Reported measurements

composition, source, Vickers hardness [GPa]
"Ag2Se (P212121, polycrystal, load 2.94 N)", experimental, 0.429
"Ta0.815Mo0.185 (Im-3m, load 9.81 N, 300 K)", experimental, 3.03
Ni3S4 (Fd-3m), experimental, 3.77
Pt0.184Rh0.816 (Fm-3m), experimental, 1.2
"MgAg0.95Sb (I-4c2, 95% dense, load 9.8 N)", experimental, 2.26
"NbC0.93 (Fm-3m, 97.8% dense, load 98 N)", experimental, 15.5
"Cu2O (Pn-3m, load 0.98 N)", experimental, 1.89
RuB (P-6m2), experimental, 13.6